Table 1. Forbidden gap of some solids
Material	$E_g$ (eV)
Cs4GeP4S12	3.1
boron monosulfide (BS)	3.1